Experimental results

Q: What unit cell has been measured for MgB1.8C0.2 (P6/mmm)?
A: a = 3.05 Å, c = 3.52 Å.

Task: give the experimental result for CdBi2S4 (C2/m, 296.2 K).
Answer: unit cell a = 13.12 Å, b = 3.99 Å, c = 14.62 Å

Task: give the experimental result for Ti0.754Zr0.274Al0.972 (P4/mmm).
Answer: unit cell c = 4.11 Å

Task: give the experimental result for CsCa0.98Tm0.02Cl2.25Br0.75 (Pm-3m).
Answer: unit cell a = 5.48 Å

Q: What unit cell has been measured for Eu2Zn2P3 (C2/m, 200 K)?
A: 21.4 Å³ per atom.

Task: give the experimental result for Cd7P10 (Fdd2).
Answer: unit cell a = 23 Å, b = 27.5 Å, c = 4.62 Å, 21.5 Å³ per atom

Q: What unit cell has been measured for CsCu3O2 (P-3m1)?
A: a = 5.25 Å, c = 5.44 Å.

Task: give the experimental result for Mg(BeN)2 (P-3m1).
Answer: unit cell a = 2.96 Å, c = 5.09 Å

Q: What unit cell has been measured for Ca0.9Zr0.9Dy0.2Ti2O7 (C2/c, zirconolite-2M)?
A: a = 12.48 Å, b = 7.28 Å, c = 11.37 Å.

Task: give the experimental result for Sr3Ta6Si4O26 (P-62m).
Answer: unit cell a = 8.91 Å, c = 7.63 Å, 13.5 Å³ per atom

Task: give the experimental result for Cu4P4H4NClO12F4 (P4/nmm, 120 K).
Answer: unit cell a = 9.8 Å, c = 7.45 Å, 11.9 Å³ per atom

Q: What unit cell has been measured for Bi2B8O15 (P21, 293 K)?
A: 11.9 Å³ per atom.

Task: give the experimental result for Nb0.9Ta0.1S2 (R3m, 3-layer polytype).
Answer: unit cell a = 3.33 Å, c = 17.91 Å

Task: give the experimental result for Sn0.960Pd2.007Au0.033 (Pnma).
Answer: unit cell a = 5.64 Å, b = 4.3 Å, c = 8.09 Å

Task: give the experimental result for PrNi9Si4 (I4/mcm, powder).
Answer: unit cell a = 7.84 Å

Task: give the experimental result for Gd2Ni7 (R-3m).
Answer: unit cell a = 4.96 Å, c = 36.14 Å, 14.3 Å³ per atom

Task: give the experimental result for C6H5N6Cl (Pc, 293 K).
Answer: unit cell 11.4 Å³ per atom

Q: What unit cell has been measured for KVOPO4 (Pna21, powder, Pna21 setting, 10 K)?
A: a = 12.75 Å, b = 6.36 Å, c = 10.5 Å.

Task: give the experimental result for U2Co2In (P4/mbm).
Answer: unit cell c = 3.43 Å

Q: What unit cell has been measured for C9H5FNO2 (P21/c, 293 K)?
A: 10.4 Å³ per atom.

Task: give the experimental result for FeNiP2S6 (C2/m).
Answer: unit cell a = 5.86 Å, b = 10.15 Å, c = 6.65 Å

Q: What unit cell has been measured for NO2 (P21/c, 228 K)?
A: 13.5 Å³ per atom.

Task: give the experimental result for Ag2Te (P21/c, 297 K).
Answer: unit cell 22.6 Å³ per atom

Q: What unit cell has been measured for Zr3Ni3Sb4 (I-43d, 295 K)?
A: a = 9.06 Å, 18.6 Å³ per atom.

Task: give the experimental result for Ti5C4N (Fm-3m, 298 K).
Answer: unit cell a = 4.31 Å

Task: give the experimental result for Ca0.551Mn0.02Gd0.286Mo0.571W0.429O4 (I41/a, tetragonal scheelite).
Answer: unit cell a = 5.24 Å

Task: give the experimental result for YbSi3 (I4/mmm, powder, 293 K).
Answer: unit cell a = 7.17 Å, c = 10.66 Å

Q: What unit cell has been measured for ZrCuSn2 (P4/nmm)?
A: a = 4.13 Å.

Task: give the experimental result for SiB2Mo5 (I4/mcm).
Answer: unit cell a = 6.01 Å, c = 11.03 Å, 12.5 Å³ per atom

Task: give the experimental result for Pd (Fm-3m, nanostructure).
Answer: unit cell a = 3.89 Å

Q: What unit cell has been measured for BaCo2P2 (I4/mmm, powder, ThCr2Si2-type tetragonal)?
A: a = 3.81 Å, c = 12.41 Å.

Q: What unit cell has been measured for (NH4)2SbBr6 (I41/amd)?
A: a = 10.66 Å, c = 21.52 Å.